| Crystal | E_g (eV) |
|---|---|
| Al₂S₃ | 4.1 |
| Li₂ZnGeS₄ | 4.07 |
| SbI₃(S₈)₃ | 2.52 |
| Cu2ZnSnS1.84Se2.16 | 1.27 |